MgSnN2 possesses a band gap of around 2.3 eV.

For GaN, the band gap is 3.4 eV.

How wide is the band gap in SrSiN2? It's approximately 4.2 eV.

For Ti3N4, $E_g$ = 0.93 eV.